What is the forbidden gap of AgRhO2? It is approximately 1.7 eV. Take the forbidden gap of LaRhO3 to be 1.6 eV. Sc3Rh is a metal (E_g = 0 eV). Rh2Ga9 has no forbidden gap: it is a metal. Ca3B6Rh8 is a metal (E_g = 0 eV). TiRh3 is metallic, so its forbidden gap is 0 eV.